The band gap is 2.24 eV for Bi4Cl3IO4, 2.47 eV for Cs3Bi0.96Sb1.04Br9, 1.69 eV for CeV2BiO8, 0.14 eV for bismuth monoiodide, 1.0 eV for LaOBiS2, 2.61 eV for Na3BiO4, 3.1 eV for Bi2Mo2O9, 2.34 eV for GdBi2ClO4, 2.59 eV for Bi4MoWO12 and 0.2 eV for PbBi2Te4.